Some typical values of the band gap are 5.3 eV for Ho2O3 and 1.94 eV for HoFe0.5Cr0.5O3.